Some typical values of the gap are 4.2 eV for lutetium triiodide and 3.65 eV for Cs₂NaYI₆.